Ag₂BaGeSe₄
Band gap: 1.57 eV

Ba₃GeO
Band gap: 0.58 eV